E_g(vanadium(III) oxychloride) = 2.0 eV.

RhTeCl is a semiconductor whose bandgap is about 0.7 eV.

Thallium monochloride (TlCl) possesses a bandgap of around 3.2 eV.

For CuAlBrCl3, the bandgap is 4.39 eV.

Potassium tetrachloropalladate (K2PdCl4)'s bandgap is 1.83 eV.

The bandgap in hafnium chloronitride amounts to approximately 3.5 eV.